Table 5. Band gap of some solids
Material	$E_g$ (eV)
Ga4B2O9	4.46
BaAlBO3F2	7.52
Pb3O4	2.14
FeVO4	2.1
Ba3In2Ag2Se2O5	1.44
TiOCl	1.8